Laboratory data

## Cd2Os2O7 (Fd-3m, powder, cubic pyrochlore, for Os)
Lab-measured results
ordered moment: 0.59 μB

## NiPS3 (C2/m, by neutron diffraction, for Ni)
Lab-measured results
ordered moment: 1.05 μB

## Cr0.864Fe0.136 (Im-3m, for Cr, 4.2 K)
Lab-measured results
ordered moment: 0.28 μB

## CuFe2S3 (Pnma, roughly, for Fe)
Lab-measured results
ordered moment: 3.2 μB

## PrCo2P2 (I4/mmm, powder, for Co, 1.6 K)
Lab-measured results
ordered moment: 0.9 μB

## Mn3Si2Te6 (P-31c, for Mn, 4 K)
Lab-measured results
ordered moment: 4.2 μB

## UTeP (I4/mmm, at liquid helium temperature, by neutron diffraction, for U)
Lab-measured results
ordered moment: 1.44 μB

## BaNd2ZnS5 (I4/mcm, give or take 0.1, at a low temperature, by neutron diffraction, on a single crystal, for Nd)
Lab-measured results
ordered moment: 2.6 μB

## SrRu2O6 (P-31m, powder, for Ru, 20 K)
Lab-measured results
ordered moment: 1.471 μB

## Tm0.9Fe6Sn6 (P6/mmm, for Fe, 2 K)
Lab-measured results
ordered moment: 2.3 μB

## CaFe(GeO3)2 (C2/c, powder, for Fe, 4 K)
Lab-measured results
ordered moment: 4.4 μB

## Gd(MnGe)2 (I4/mmm, polycrystal, for Gd, 5 K)
Lab-measured results
ordered moment: 7 μB

## Co2Mn0.5Ti0.5Ge (Fm-3m, for Co, 110 K)
Lab-measured results
ordered moment: 0.79 μB

## Cr2Si2Te6 (R-3, layered rhombohedral, for Cr, 2 K)
Lab-measured results
ordered moment: 2.86 μB

## YMn0.9Ti0.1O3 (P63cm, doped, hexagonal, for Mn, 6 K)
Lab-measured results
ordered moment: 2.3 μB

## YFe6Ga6 (I4/mmm, for Fe, 15 K)
Lab-measured results
ordered moment: 1.68 μB

## Ce(CuGe)2 (I4/mmm, polycrystal, for Ce, 1.5 K)
Lab-measured results
ordered moment: 0.77 μB

## U2Pd2In (P4/mbm, give or take 0.2, at 10 K, by neutron diffraction, for U)
Lab-measured results
ordered moment: 1.6 μB

## GdRu2Si2 (I4/mmm, powder, tetragonal ThCr2Si2-type, for Gd, 5 K)
Lab-measured results
ordered moment: 6.98 μB

## PrCrO3 (Pnma, powder, orthorhombic perovskite, for Cr, 10 K)
Lab-measured results
ordered moment: 2.34 μB

## Lu(Fe2Ge)2 (Pnnm, by neutron diffraction, for Fe)
Lab-measured results
ordered moment: 0.44 μB

## TmMgSn (I4/mmm, powder, for Tm, 2 K)
Lab-measured results
ordered moment: 6.73 μB

## Ba2CoWO6 (Fm-3m, at 2 K, by neutron diffraction, on a powder, for Co)
Lab-measured results
ordered moment: 2 μB

## Ni2InSbO6 (R3, at 1.7 K, by neutron diffraction, on a powder, for Ni)
Lab-measured results
ordered moment: 1.89 μB

## NiMoO4 (C2/m, powder, for Ni, 1.5 K)
Lab-measured results
ordered moment: 1.45 μB

## Cu0.983Mg0.017GeO3 (Pmma, for Cu, 1.3 K)
Lab-measured results
ordered moment: 0.17 μB

## Mn3Si (Fm-3m, for Mn)
Lab-measured results
ordered moment: 0.19 μB

## PrAgSb2 (P4/nmm, powder, for Pr, 1.4 K)
Lab-measured results
ordered moment: 2.95 μB

## TbMg (Pm-3m, for Tb, 4.2 K)
Lab-measured results
ordered moment: 7.34 μB

## TlFeSe2 (C2/m, give or take 0.2, for Fe)
Lab-measured results
ordered moment: 2.1 μB

## Cu3Mo2O9 (P21/m, powder, monoclinic P2_1/m, for Cu, 1.6 K)
Lab-measured results
ordered moment: 0.69 μB

## As4U3 (I-43d, by neutron diffraction, for U)
Lab-measured results
ordered moment: 1.82 μB